The band gap is 0.95 eV for AgBiSeO, 2.77 eV for Cs2BiAgCl6, 0.3 eV for Eu(MgBi)2 and 0 eV for CaBi2.